| Compound | $E_g$ (eV) |
|---|---|
| CsSnCl1.5Br1.5 | 2.26 |
| bismuth thiobromide | 1.88 |
| caesium bismuth bromide (Cs3Bi2Br9) | 2.54 |
| cadmium bromide (CdBr2) | 4.5 |